Table 2. Forbidden gap of some solids
Material	$E_g$ (eV)
Cs3Bi2I6Br3	2.05
BiPdTe	0
BiTaO4	2.7
BiOBr0.125I0.875	1.75